Some typical values of the band-gap energy are 1.87 eV for Ag₂PbSiS₄, 1.95 eV for Cd₄SiSe₆, 3.8 eV for Mn0.47Zn0.53SiN2 and 0.86 eV for Ge0.8Si0.2.